{"formula": "RbInSe2 (C2/c, 153 K)", "source": "measured", "unit cell": "a = 11.477 Å, b = 11.471 Å, c = 16.186 Å"}
{"formula": "KBH4 (P42/nmc)", "source": "measured", "unit cell": "a = 4.684 Å, c = 6.571 Å, 12.01 Å³ per atom"}
{"formula": "Co2MnSi (Fm-3m)", "source": "measured", "unit cell": "a = 5.646 Å"}
{"formula": "NaLiB2H10N2 (P-1, 296 K)", "source": "measured", "unit cell": "9.06 Å³ per atom"}
{"formula": "Ta0.027Pt0.973 (Fm-3m)", "source": "measured", "unit cell": "a = 3.926 Å"}
{"formula": "Fe0.65Co0.35Ge2 (I4/mcm, 4.2 K)", "source": "measured", "unit cell": "a = 5.835 Å, c = 4.984 Å"}
{"formula": "NaCN (Pmmn, powder, 5 K)", "source": "measured", "unit cell": "a = 3.622 Å, b = 5.447 Å, c = 4.829 Å"}
{"formula": "Li5AlO4 (Pmmn)", "source": "measured", "unit cell": "a = 6.302 Å, b = 6.42 Å, c = 4.62 Å, 9.35 Å³ per atom"}